La2PbSe4 is a semiconductor. Its band gap is around 1.26 eV. How wide is the band gap in PbTa2V2O11? It's 2.24 eV.